Band gap
- SrSi₂O₂N₂: 5.88 eV
- Sr₄V₂(Se₂O₇)₃: 2.66 eV
- Ba0.42Sr0.58Si2: 1.17 eV
- SrTiN₂: 1.63 eV
- Pb0.4Ca0.3Sr0.3MoO4: 3.4 eV
- SrBi₂O₆: 1.93 eV
- CaTaO₂N: 2.4 eV
- Sr₂Ta₂O₇: 4.6 eV
- RbTaN₂: 2.5 eV
- La₃TaO₇: 4.6 eV